Another example is KCdCO3F, with a band gap of approximately 5.11 eV. How wide is the band gap in Eu(CdSb)2? It's 0.52 eV. The valence and conduction bands of Cd2NF are separated by 2.48 eV. For Cs4Cd(BiCl6)2, the band gap is about 3.2 eV.